The bandgap is 1.8 eV for BiMnVO5 and 4.0 eV for BaO.